Reported measurements

By experiment, one obtains for Pb0.67Cd0.33F2 (Fm-3m, at 632.8 nm) a refractive index of 1.7. Measurements on K2NaTiF6 (Fm-3m, powder, at 589 nm) yield a refractive index of 1.4. Measurements on TeO2 (P41212, at 589 nm, along c) yield a refractive index of 2.4. By experiment, one obtains for Fe0.975Mn0.018Mg0.005Ca0.002CO3 (R-3c, at 589 nm, in the basal plane) a refractive index of 1.9. Measurements on FeBO3 (R-3c, at 1150 nm, along c) yield a refractive index of 2. Measurements on NaCl (Fm-3m, at 589 nm, 293 K) yield a refractive index of 1.5. Measurements on Gd3Ga5O12 (Ia-3d, at 589 nm) yield a refractive index of 2. By experiment, one obtains for Li3PO4 (Pmn21, at 589 nm, greatest principal value) a refractive index of 1.6. By experiment, one obtains for BaGe4O9 (P321, at 589 nm, in the basal plane) a refractive index of 1.8. By experiment, one obtains for BeO (P63mc, at 560 nm, wurtzite, in the basal plane, 295.55 K) a refractive index of 1.7. Measurements on AlAsO4 (P42/mnm, at 589 nm, along c) yield a refractive index of 1.9. By experiment, one obtains for BN (P63/mmc, at 589 nm, in the basal plane) a refractive index of 2.1. Measurements on KHCO3 (P21/c, at 589 nm, greatest principal value) yield a refractive index of 1.6. Measurements on Cd(GaS2)2 (I-4, in the basal plane) yield a refractive index of 2.3. Measurements on Eu2SiO4 (P21/c, at 589 nm, greatest principal value, 295 K) yield a refractive index of 1.9. Measurements on Li2WO4 (R-3, powder, at 589 nm, in the basal plane) yield a refractive index of 1.7. Measurements on Ca1.00Mg0.01As1.96P0.03S0.01H3.98O8 (P-1, at 589 nm) yield a refractive index of 1.6. Measurements on LiIO3 (P63, at 1060 nm, in the basal plane) yield a refractive index of 1.9. Measurements on GaN (P63mc, film, at 1064 nm, wurtzite (hexagonal), along c) yield a refractive index of 2.3. By experiment, one obtains for SrLaAlO4 (I4/mmm, at 488 nm, along c) a refractive index of 2. Measurements on Ca2.01B2.00Si0.98Al0.02O7 (P-421m, at 589 nm, in the basal plane) yield a refractive index of 1.7. By experiment, one obtains for Si (Fd-3m, at 5500 nm, 30 K) a refractive index of 3.4. Measurements on Al0.234Ga0.766N (P63mc, film, at 1064 nm, in the basal plane) yield a refractive index of 2.2. Measurements on KTa0.61Nb0.39O3 (Pm-3m, at 1539 nm) yield a refractive index of 2.2.